The band gap in In2O3(ZnO)3 amounts to 2.6 eV.

The valence and conduction bands of RbZn2BO3Cl2 are separated by approximately 6.26 eV.

The band gap of LaZn3P3 (0.4 eV) is narrower than that of RbZn4As3 (0.58 eV).

CeZn3P3 is a narrow-gap material. Its band gap is 0.37 eV.

Zn2NCl is a wide-gap material. Its band gap is around 3.21 eV.